{"formula": "CuAgS (Cmcm, a Vickers hardness under 0.98 N, ranging to 0.314 GPa, by indentation)", "source": "experimental", "hardness [GPa]": 0.294}